Eg(Ga1.8In0.2O3) = 4.36 eV. The band gap of InN is 0.7 eV. BaIn2Se4 has a wider band gap (2.62 eV) than InBr (2.13 eV).